Zn0.07Cd0.93S is a semiconductor. Its band gap is approximately 2.5 eV. Consider K6CdTe4, which has a band gap of approximately 2.51 eV. Cadmium gallium oxide (E_g = 3.5 eV) is a wide-gap material. The valence and conduction bands of CdEr2S4 are separated by 1.8 eV.